Experimental results

In the laboratory, Na3PuO4 (Fmmm, powder, 295 K) shows a unit cell of a = 13.302 Å, b = 9.634 Å, c = 6.651 Å.

In the laboratory, C5H4Cl2Cu3N3 (P21/m, 293 K) shows a unit cell of 12.80 Å³ per atom.